Cs₂AgF₄ is a semiconductor. Its band gap is 2.2 eV. NdSF ($E_g$ = 2.6 eV) is a semiconductor. $E_g$(KCaF₃) = 10.86 eV. BaBrF has a 8.3 eV band gap. CdF₂'s band gap is approximately 8.0 eV. $E_g$(Bi₇O₅F₁₁) = 4.05 eV. The band gap of Sn₃PO₄F₃ is 4.31 eV. $E_g$(Na₃Sn₂ClF₆) = 3.88 eV. The band gap is 4.3 eV in SbF₃, against 3.6 eV in BiOF.